Experimental results

## YbNi2Ge2 (I4/mmm)
Measured results
magnetic order: none

## Nd2NiO4 (Cmce, of the Ni moments, by neutron diffraction, on a polycrystal, for Ni)
Measured results
magnetic order: antiferromagnetic

## HoMnO3 (P63cm, hexagonal)
Measured results
magnetic order: antiferromagnetic

## Sr3ZnIrO6 (R-3c, non-collinear, with k = (0, 1/2, 1), at 1.5 K, by neutron diffraction, on a powder)
Measured results
magnetic order: antiferromagnetic

## CrSb2 (I4/mcm, a spin-density wave of ferromagnetic sheets, varying along c, by neutron diffraction, on a powder, at low temperature)
Measured results
magnetic order: antiferromagnetic

## EuZnSn (Pnma, by magnetic susceptibility, at low temperature)
Measured results
magnetic order: antiferromagnetic

## Al3CuPr (I4mm, down to 1.5 K, by neutron diffraction, on a powder)
Measured results
magnetic order: none

## NdSb (Fm-3m, powder, rock salt, 2 K)
Measured results
magnetic order: antiferromagnetic

## EuSn3 (Pm-3m, by magnetic susceptibility, on a single crystal, at low temperature)
Measured results
magnetic order: antiferromagnetic

## K4Fe3F12 (R-3m, with Fe²⁺ spins roughly antiparallel to Fe³⁺ spins, at 10 K, by magnetisation and neutron diffraction, on a powder)
Measured results
magnetic order: ferrimagnetic

## YbNi4P2 (P42/mnm, of the Yb moments, down to 0.02 K, by ac susceptibility, on a polycrystal, for Yb)
Measured results
magnetic order: ferromagnetic

## AlAuNd (Pnma, by magnetic and transport measurements, at low temperature)
Measured results
magnetic order: ferromagnetic